Measured properties

Zr (P6/mmm, powder, omega (simple hexagonal)): K0', third-order Birch-Murnaghan | experimental | value 3.29 1
GeTe (R3m): Hexagonal-axis c/a ratio at ambient conditions with 20% of the Te replaced by Se, up from 2.561 in pure GeTe (undistorted rock salt is 2.4495) | experimental | value 2.578 1
ZnGa2Se4 (I-42m, powder, defect stannite, 300 K): B0', Birch-Murnaghan, V0 fixed | experimental | value 3.9 1
TiTe2 (P-3m1, powder, 1T, CdI2 type trigonal): B0', Murnaghan EOS fit up to about 8 GPa | experimental | value 7.19 1